Energy gap
- Tl0.9In0.9Sn0.1Se2: 1.66 eV
- TlInTe2: 0.86 eV
- Na3In2P3: 1.27 eV
- InHg: 0 eV